| compound | value [10^-3 (relative length change)], experimental |
|---|---|
| YCo4B (P6/mmm, along a, 0 K): Spontaneous linear magnetostriction along the a axis at 0 K: relative change of a caused by ferromagnetic order, against the lattice without magnetic order (positive means that ordering lengthens a) | 1.1 |